Table 3. Band gap of some solids
Material	E_g (eV)
KLaGeS₄	3.4
Ge₂Pd₂Yb	0